Laboratory data

Q: What unit cell has been measured for CuH4C3N3Cl (P-1, 203 K)?
A: 11.39 Å³ per atom.

Q: What unit cell has been measured for CrSb (P63/mmc, hexagonal NiAs-type)?
A: a = 4.12 Å, c = 5.44 Å.

Q: What unit cell has been measured for Fe9Pt (Im-3m)?
A: a = 2.914 Å.

Task: give the experimental result for Ba3NiSb2O9 (P63mc).
Answer: unit cell a = 5.837 Å, c = 14.392 Å, 14.15 Å³ per atom

Task: give the experimental result for SmB3O6 (C2/c).
Answer: unit cell 10.00 Å³ per atom

Q: What unit cell has been measured for Na5CoHO4 (Pnma)?
A: a = 9.885 Å, b = 10.139 Å, c = 11.863 Å, 13.51 Å³ per atom.

Q: What unit cell has been measured for ErCd2Cu (Cmcm)?
A: a = 7.097 Å, b = 10.659 Å, c = 4.471 Å, 21.14 Å³ per atom.

Task: give the experimental result for CuCrO2 (R-3m, delafossite, hexagonal setting).
Answer: unit cell c = 17.1 Å

Task: give the experimental result for AsPdS (P213).
Answer: unit cell a = 5.951 Å, 17.56 Å³ per atom

Q: What unit cell has been measured for CoH6C4O6 (P21/c, 5 K)?
A: 9.70 Å³ per atom.

Task: give the experimental result for Cs5Hg19 (I4/m).
Answer: unit cell a = 11.803 Å, c = 10.814 Å

Task: give the experimental result for C6H4S4 (P21/c, 290 K).
Answer: unit cell a = 7.352 Å, b = 4.018 Å, c = 13.901 Å

Q: What unit cell has been measured for SnH7C3ClO (P21/c, 150 K)?
A: 11.52 Å³ per atom.

Task: give the experimental result for Ti1.015Mo3.93C0.055 (Im-3m).
Answer: unit cell a = 3.155 Å

Q: What unit cell has been measured for BiTePd (P213)?
A: a = 6.642 Å.

Q: What unit cell has been measured for C30H20 (P-1, 153 K)?
A: a = 8.095 Å, b = 11.075 Å, c = 11.901 Å.